Table 1. Bandgap of some solids
Material	$E_g$ (eV)
Ag5Pb2O6	0
Ag6PS5Br	1.95
AgLu	0
Ag8SnSe6	0.82
Ag8GeTe6	0.43
Ag2CrO4	1.8